Band gap
- CsCe2CuSe4: 1.55 eV
- CuInSnSe4: 0.71 eV
- CuAgZnSnS4: 1.4 eV
- Cu2S (chalcocite): 1.2 eV